E_g(CaSnN2) = 2.3 eV.

Another example is CaMg2AlN3, with a band gap of 3.54 eV.

It takes approximately 2.3 eV to lift an electron across the band gap of C22H18NPCuI.

The band gap of ThNCl is around 3.79 eV.